Forbidden gap
- Ta4Pd3Te16: 0 eV
- Y2Ta2O5N2: 2.2 eV